The band gap is 0.33 eV for Ca2NiOsO6, 0.15 eV for NiS, 2.45 eV for Rb1.56Ni0.78Ti7.22O16 and 0 eV for NpOs2.